Bi2YO4Cl
Band gap: 2.5 eV

KPb2Cl5
Band gap: 4.79 eV